MnAl (P4/mmm, film): Approximate Ni content up to which the magnetisation and polar Kerr rotation of epitaxial tau-(Mn,Ni)Al films stay constant as Ni replaces Mn; both fall with more Ni by measurement -> value 12 at.% Ni
TiAl2 (I41/amd, polycrystal): Solid solubility limit of Ni in HfGa2-type TiAl2 at 900 C: the greatest Ni content, in percent of all atoms, that the phase dissolves in equilibrium with the ternary Al-Ni-Ti phases (site taken by Ni not determined) by measurement -> value 2 at.% Ni
TaAl3 (I4/mmm, polycrystal): Amount of Ni that dissolves in the TaAl3 phase, by electron microprobe, in arc-melted Al-25Ta-8Ni and Al-25Ta-10Ni (at.%) where excess Ni forms Ni2Al3 and a ternary phase; the TaAl3 phase is 22 Ta, 77 Al, 1 Ni (at.%) in both, against 23.6 at.% Ta without Ni (as cast, not equilibrated; Ni site not determined) by measurement -> value 1 at.% Ni
Ir (Fm-3m): Critical Ni content for the onset of ferromagnetism when Ni replaces Ir in the disordered fcc Ir-Ni solid solution (paramagnetic with less Ni, ferromagnetic at low temperature with more) by measurement -> value 81 at.% Ni
Al3Pt2 (P-3m1, 1373 K): Solid solubility limit of Ni in Pt2Al3 at 1100 °C: the most Ni that the phase dissolves, in atomic percent of all atoms (a phase-equilibrium limit, not an enthalpy) by measurement -> value 4 at.% Ni
V (Im-3m, 1073 K): Solid solubility limit of Ni in bcc V at 800 °C (the most Ni that dissolves at equilibrium; it rises with temperature) by measurement -> value 6.8 at.% Ni